By experiment, one obtains for Cd (P63/mmc, polycrystal, 295 K) a Poisson's ratio of 0.3.
Measurements on CsF (Fm-3m) yield a Poisson's ratio of 0.318.
Measurements on Li2Si2O5 (Ccc2, polycrystal) yield a Poisson's ratio of 0.19.
By experiment, one obtains for Hf3Co(CuS4)2 (Fd-3m, 298 K) a Poisson's ratio of 0.3.
Measurements on Ti1.015Mo3.93C0.055 (Im-3m, 295 K) yield a Poisson's ratio of 0.327.
Measurements on Dy (P63/mmc, polycrystal, 295 K) yield a Poisson's ratio of 0.247.
Measurements on Nb2O5 (P2/m, polycrystal, 295 K) yield a Poisson's ratio of 0.32.
Measurements on Yb2Si2O7 (C2/m) yield a Poisson's ratio of 0.31.
Measurements on Na3AlF6 (P21/c, polycrystal, 99.5% dense) yield a Poisson's ratio of 0.24.
By experiment, one obtains for TaC0.99 (Fm-3m) a Poisson's ratio of 0.21.
Measurements on CoCu2SnSSe3 (I-42m, 97% dense, 295 K) yield a Poisson's ratio of 0.3.
By experiment, one obtains for Pu0.9764Ga0.0236 (Fm-3m, 299.9 K) a Poisson's ratio of 0.274.
By experiment, one obtains for Zn (P63/mmc) a Poisson's ratio of 0.242.
Measurements on Y3Al5O12 (Ia-3d, 295 K) yield a Poisson's ratio of 0.25.
Measurements on GaN (P63mc) yield a Poisson's ratio of 0.255.
By experiment, one obtains for W (Im-3m, bcc alpha-W) a Poisson's ratio of 0.288.